Sr₂ScO₃CuSe is known to have a bandgap of around 2.95 eV. CuSSe is a metal, with no bandgap. TbMo₆Se₈ is a metal, with no bandgap. Take the bandgap of rhenium selenide sulfide (ReSeS) to be 1.39 eV. It takes about 1.03 eV to lift an electron across the bandgap of Hg0.316Cd0.684Se. The accepted value for the bandgap of Cu1.1Al0.9Se1.9 is around 2.61 eV. SnS0.34Se1.66 has a bandgap of around 1.41 eV. EuErCuSe₃'s bandgap is about 1.79 eV. The bandgap of KTbSe₄ is 1.65 eV. The accepted value for the bandgap of EuAgSeF is approximately 2.11 eV.